Os5C19O19 (P-1) by measurement -> unit cell 16.00 Å³ per atom
In6Ga2PtO8 (Fm-3m, powder) by measurement -> unit cell a = 10.013 Å